{"formula": "FeH9C5Br4N2 (P21, 298 K)", "source": "experimental", "unit cell": "15.59 Å³ per atom"}
{"formula": "Cu7PS6 (P213, powder, 293 K)", "source": "experimental", "unit cell": "a = 9.671 Å"}
{"formula": "C8H9NO (P-1, 153 K)", "source": "experimental", "unit cell": "a = 6.551 Å, b = 6.919 Å, c = 8.027 Å"}
{"formula": "BaZr0.9Co0.1O3 (Pm-3m, nanostructure)", "source": "experimental", "unit cell": "a = 4.179 Å"}
{"formula": "TiCo2 (Fd-3m)", "source": "experimental", "unit cell": "a = 6.704 Å, 12.55 Å³ per atom"}
{"formula": "LiCrO2 (R-3m)", "source": "experimental", "unit cell": "a = 2.901 Å, c = 14.431 Å, 8.76 Å³ per atom"}
{"formula": "Zr0.981Hf0.019S0.97Se1.03 (P-3m1)", "source": "experimental", "unit cell": "c = 6.046 Å"}
{"formula": "KAgF3 (Pnma, powder)", "source": "experimental", "unit cell": "a = 6.27 Å, b = 8.3 Å, c = 6.186 Å"}
{"formula": "Dy2Be2GeO7 (P-421m)", "source": "experimental", "unit cell": "a = 7.428 Å, c = 4.809 Å, 11.06 Å³ per atom"}
{"formula": "MgO (Fm-3m)", "source": "experimental", "unit cell": "a = 4.198 Å, 9.25 Å³ per atom"}
{"formula": "NdMn5FeGe6 (P6/mmm, 300 K)", "source": "experimental", "unit cell": "a = 5.229 Å"}
{"formula": "TmCrO4 (I41/amd)", "source": "experimental", "unit cell": "a = 7.032 Å, c = 6.181 Å, 12.74 Å³ per atom"}